| Compound | Bandgap (eV) |
|---|---|
| UCu2Sn | 0 |
| MgCu2 | 0 |
| CuAlGaO4 | 1.87 |
| CuGaSnSe4 | 1.42 |
| CuInS2 | 1.53 |
| LaOCuS | 3.1 |
| Hf3Co(CuS4)2 | 0.22 |
| CuWO4 | 2.3 |
| Cu2MgSn3S8 | 1.65 |
| CeCu2Si2 | 0 |